With a band gap of 0.7 eV, In3As1.989P1.011 is a semiconductor.

What is the band gap of U2Pt2In? It has none, as it is a metal.

In2Se3 (R3m)'s band gap is around 1.35 eV.

$E_g$(NaInS0.5Se1.5) = 2.48 eV.

Ga1.8In0.2O3 is known to have a band gap of approximately 4.36 eV.

Ba3In2Ag2Se2O5 ($E_g$ = 1.44 eV) is a semiconductor.